In8S2.82Te12.18 possesses a forbidden gap of 1.12 eV.

The forbidden gap in Mg2SnS4 amounts to approximately 2.05 eV.

The valence and conduction bands of ZrSSe are separated by 1.46 eV.

PbS0.5Se0.5 possesses a forbidden gap of about 0.33 eV.